## MnNi0.2Cu0.8Sb (F-43m, 5 K)
Measured results
saturation moment per atom: 1.167 μB

## DyFe2Ge2 (I4/mmm, along c, 2 K)
Measured results
saturation moment per atom: 2.04 μB

## DySb (Fm-3m, tetragonally distorted rocksalt, field-induced ferromagnetic, 1.8 K)
Measured results
saturation moment per atom: 5 μB

## EuAg4Sb2 (R-3m, trigonal CaCu4P2-type, 2 K)
Measured results
saturation moment per atom: 0.9857 μB

## Co0.42Fe2.58O4 (Fd-3m, nanostructure, 5 K)
Measured results
saturation moment per atom: 0.4848 μB

## La2NiMnO6 (P21/c, ceramic, B-site ordered monoclinic double perovskite, 10 K)
Measured results
saturation moment per atom: 0.425 μB

## YFe10Mo2 (I4/mmm, 5 K)
Measured results
saturation moment per atom: 0.9692 μB

## UTeAs (I4/mmm)
Measured results
saturation moment per atom: 0.43 μB

## SmPtZn (Pnma, orthorhombic TiNiSi-type)
Measured results
saturation moment per atom: 0.06667 μB

## YMn6Sn4.14Ge1.86 (P6/mmm, along c, 1.8 K)
Measured results
saturation moment per atom: 0.9385 μB

## Pr2Fe17 (R-3m, rhombohedral Th2Zn17-type, 4.2 K)
Measured results
saturation moment per atom: 1.9 μB

## GdNi5 (P6/mmm, polycrystal, 2 K)
Measured results
saturation moment per atom: 1.087 μB